Reported measurements

Experiments find that Ag2SO4 (Fddd, 298.15 K) has a heat capacity of 131.4 J/(mol K).
Experiments find that EuNi1.95As2 (I4/mmm, 300 K) has a heat capacity of 123.7 J/(mol K).